Gap
- CuSnCrS4: 0.9 eV
- YCrB4: 0.2 eV